Table 5. Band gap of some solids
Material	E_g (eV)
K2EuGeSe5	1.84
Nb3Ge	0
RbGeCl3	3.9
Sr0.25Pb1.75GeSe4	1.45
Na2GeSe3	2.6
GeIrZr	0
Cu2BaGeSe4	1.88
Na8Eu2(Ge2S6)2	2.15
PtGe2	0
Co2Ge3Te3	0.77